For CeMo₂Si₂C, the band gap is zero.

Dimanganese phosphide is a metallic conductor, and has no band gap.